GdMnO3 (E_g = 1.2 eV) is a semiconductor.

E_g(MnC2(SN)2) = 4.2 eV.

For Li2MnO3, E_g = 2.17 eV.

How wide is the band gap in Mn0.47Zn0.53SiN2? It's about 3.8 eV.

With a band gap of 2.6 eV, Mn3TeO6 is a semiconductor.

Mg0.375Mn0.625GeN2 is a semiconductor whose band gap is 2.7 eV.